BiI3 (R-3, film, 1 layer) by measurement -> unit cell a = 7.56 Å
Ba3Sc2O5Cl2 (I4/mmm, powder) by measurement -> unit cell a = 4.207 Å, c = 24.544 Å
Cs2NiO2 (I4/mmm, powder, 298 K) by measurement -> unit cell a = 4.407 Å, c = 13.561 Å
Mg2Sn0.95Ge0.05O4 (Fd-3m) by measurement -> unit cell a = 8.633 Å
LaNi4.25Al0.75 (P6/mmm) by measurement -> unit cell a = 5.053 Å, c = 4.052 Å
Mn0.3Fe0.7NiGe (P63/mmc, 300 K) by measurement -> unit cell a = 4.063 Å, c = 5.164 Å
BiCuSeO (P4/nmm, ceramic, ZrCuSiAs-type tetragonal, 300 K) by measurement -> unit cell a = 3.922 Å, c = 8.916 Å
Nd3InO (Pm-3m, powder) by measurement -> unit cell a = 4.934 Å
In (I4/mmm) by measurement -> unit cell a = 3.245 Å, c = 4.942 Å, 26.02 Å³ per atom
YGaO3 (P63cm) by measurement -> unit cell a = 6.065 Å, c = 11.615 Å
Gd4Zn5Ge6 (Cmc21) by measurement -> unit cell a = 4.249 Å, b = 18.663 Å, c = 15.423 Å
LiYbS2 (R-3m) by measurement -> unit cell a = 3.842 Å, c = 18.54 Å
MnSnF6 (R-3, powder) by measurement -> unit cell a = 5.41 Å, c = 14.13 Å
CuAgS (Cmcm) by measurement -> unit cell c = 7.94 Å
C6H19O4N2Cl (P21) by measurement -> unit cell 9.08 Å³ per atom
Bi0.75Sb1.22S3.04 (Pnma) by measurement -> unit cell a = 11.26 Å, b = 3.87 Å, c = 11.19 Å
Mo0.948Al0.954Si1.098 (P6222) by measurement -> unit cell a = 4.733 Å, c = 6.589 Å
Eu3.92Sc0.08Br6O (P63mc, 293 K) by measurement -> unit cell a = 9.824 Å, c = 7.505 Å
BiOCl (P4/nmm, powder) by measurement -> unit cell c = 7.383 Å
Mg3Al2Si3O12 (Ia-3d, 293 K) by measurement -> unit cell a = 11.452 Å, 9.39 Å³ per atom
ZrCl (R-3m) by measurement -> unit cell a = 3.41 Å, c = 26.66 Å, 22.37 Å³ per atom
BaFe2As2 (I4/mmm, 293 K) by measurement -> unit cell a = 3.961 Å, c = 13.02 Å, 20.43 Å³ per atom
Cs3Sb2Br9 (P-3m1) by measurement -> unit cell a = 7.93 Å, c = 9.716 Å
RbMnAs (P4/nmm, powder, 288.3 K) by measurement -> unit cell a = 4.426 Å
Cd0.975Ni0.025S (P63mc, film) by measurement -> unit cell a = 4.098 Å
Rb2C2O4 (Pbam) by measurement -> unit cell a = 11.288 Å, b = 6.295 Å, c = 3.622 Å
CdSO4 (Pmn21) by measurement -> unit cell a = 6.558 Å, b = 4.698 Å, c = 4.719 Å, 12.12 Å³ per atom
Pb2CBr2O3 (P4/mbm) by measurement -> unit cell a = 8.337 Å, c = 9.056 Å, 19.67 Å³ per atom
Bi2S2ICl (Pnma) by measurement -> unit cell a = 8.318 Å, b = 4.091 Å, c = 9.976 Å
Tl2Cd2S3O12 (P21, 121 K) by measurement -> unit cell 14.60 Å³ per atom
NaAlSiO4 (P63) by measurement -> unit cell a = 10.05 Å, c = 8.38 Å, 13.09 Å³ per atom
BaMn0.4Fe1.6As2 (I4/mmm) by measurement -> unit cell a = 4.001 Å, c = 13.12 Å